Na₂In₂GeSe₆ has a 2.47 eV bandgap. Ba₂YInSe₅ is characterized by a bandgap of about 2.31 eV. For In(PO₃)₃, $E_g$ = 5.6 eV. For indium oxide (In₂O₃), $E_g$ = 2.8 eV.